PbTe0.6Se0.35S0.05's band gap is 0.31 eV.

For PrMo₆S₈, the band gap is zero.

The band gap in Cu₃LuS₃ amounts to approximately 1.5 eV.

RuS1.92 is a semiconductor. Its band gap is approximately 1.29 eV.

SnS0.8Se1.2 possesses a band gap of 1.53 eV.

Cd₂GaAgS₄'s band gap is 2.28 eV.

The band gap of osmium disulfide is approximately 2.0 eV.

Europium(II) sulfide is a semiconductor whose band gap is around 1.65 eV.

Another example is RuS1.95, with a band gap of approximately 1.36 eV.

The band gap in Ag₂ZnSiS₄ amounts to 3.28 eV.